calcium sulphide
Band gap: 4.4 eV

dithallium pentasulfide (Tl2S5)
Band gap: 1.5 eV

Cu6PS5Br
Band gap: 2.2 eV

Nd4InSbS9
Band gap: 2.12 eV

KZrCuS3
Band gap: 1.4 eV

SnSe0.87S0.1I0.03
Band gap: 0.93 eV

SnS1.62Se0.38
Band gap: 1.79 eV

Cu2SiS3
Band gap: 2.56 eV

platinum(IV) sulfide (PtS2)
Band gap: 0.95 eV

Co3In2S2
Band gap: 0 eV